The band gap is 3.46 eV in calcium bismuth niobate (CaBi₂Nb₂O₉), against 2.32 eV in Ca₂SnS₄.

Ba0.928Ca0.072Si2 (E_g = 1.17 eV) is a semiconductor.

The band gap of CaMg1.42Zn0.58N2 is about 2.8 eV.

The accepted value for the band gap of calcium monotelluride (CaTe) is 4.1 eV.

CaHg₃ is a metal, with no band gap.